Band gap
- MoO₃: 3.0 eV
- MoTe₂: 1.0 eV
- VMoO₅: 1.6 eV
- Pb₂MoO₅: 4.25 eV